Bandgap
- HfV2: 0 eV
- HfGe: 0 eV